For Sr₂ScO₃CuSe, the band gap is around 2.95 eV. It takes 0.4 eV to lift an electron across the band gap of BiCuTeO. Li₂HfTeO₆ is a wide-gap material with a band gap of around 3.98 eV. PdRhO₂ is metallic, so its band gap is 0 eV.